Band gap
- Cs2SnI0.43Cl5.57: 3.32 eV
- bismuthyl chloride (BiOCl): 3.22 eV
- plumbous chloride: 4.88 eV
- gadolinium sesquichloride: 0.85 eV
- Ba₄Ge₃S₉Cl₂: 2.91 eV
- CeClO: 3.05 eV